Values from experiment

As measured, FeSi (P213, electrical transport) is found to have a band gap of 0.1 eV.
LiI (Fm-3m) was studied experimentally, and its band gap equals 6.4 eV.